With a gap of about 2.15 eV, Cu3TiO4 is a semiconductor.

E_g(CuTeCl) = 1.4 eV.

Cs2Ga2S5 has a gap of around 2.91 eV.

The valence and conduction bands of CsPbBr2.1Cl0.9 are separated by 2.47 eV.

CsBa2Nb3O10 exhibits a gap of around 3.25 eV.

CsAl0.33W1.67O6 (E_g = 3.5 eV) is a wide-gap material.